MgZn3Te4
Band gap: 2.4 eV

ZrSi
Band gap: 0 eV

Zr0.25Nb0.75
Band gap: 0 eV

ZrS3
Band gap: 2.1 eV

NiZr2
Band gap: 0 eV

BaHf0.45Zr0.55S3
Band gap: 1.88 eV